CH4N2O's band gap is about 6.18 eV. BN (hexagonal) exhibits a band gap of 5.96 eV. Sr3.00N0.97O0.050Bi1.060 has a 0.89 eV band gap. LaTaO2N and BaHfN2 have band gaps of 1.9 and 2.17 eV, respectively. For MoN, the band gap is zero. Consider Zn2NBr, which has a band gap of 3.28 eV. TiN is a metal (Eg = 0 eV). LaN5Si3's band gap is 4.5 eV. CsTaN2 is a semiconductor. Its band gap is about 2.2 eV.